Lanthanum oxybromide (LaOBr) is known to have an energy gap of 5.35 eV. How wide is the energy gap in manganese sesquioxide (Mn2O3)? It's around 0.45 eV. Take the energy gap of thorium dioxide (ThO2) to be around 5.75 eV. For Pb2Se2O7, the energy gap is 3.49 eV. The valence and conduction bands of BTON (BaTaO2N) are separated by about 1.8 eV. Rb3Ti3P5O20 (E_g = 3.54 eV) is a wide-gap material.